For GePtYb, the forbidden gap is zero.

What is the forbidden gap of MnCu₂GeSe₄? It is 1.48 eV.

Consider copper cadmium germanium sulfide, which has a forbidden gap of 2.05 eV.

Take the forbidden gap of Sr1.31Pb0.69GeSe4 to be 1.65 eV.